Cs₂NaBiCl₆
Bandgap: 3.42 eV

Na₃Sb
Bandgap: 1.1 eV